Bandgap
- Kr: 11.61 eV
- LaRh3B: 0 eV
- LaSb2: 0 eV
- La6Ni6P17: 0 eV